Measured properties

formula, source, value [kbar]
"Ba (Im-3m, polycrystal, 298 K): Equilibrium hydrostatic pressure at 25 °C at which bcc barium (Ba I) transforms to the high-pressure hcp phase (Ba II), taken at the centre of the region of indifference (±0.521 kbar)", experimental, 56.273
"NiS (P63/mmc): Critical pressure above which the antiferromagnetic phase of hexagonal NiS is suppressed, so that the resistivity shows no anomaly against temperature", experimental, 20
"EuO (Fm-3m): Compression under high pressure (not uniaxial stress): pressure at which the band gap of rock-salt EuO closes, seen as an insulator-to-metal transition in optical reflection", experimental, 140
"Bi (R-3m): Approximate applied pressure at which rhombohedral Bi turns from semimetal to semiconductor, as its conduction-valence band overlap falls to zero with increasing pressure", experimental, 25